Gap
- SrCuSF: 3.1 eV
- strontium oxide (SrO): 5.8 eV
- strontium pyroniobate: 3.9 eV
- SrPd₂Sb₂: 0 eV
- Sr0.98Ba0.02SnO3: 3.97 eV
- SrFBiS₂: 1.07 eV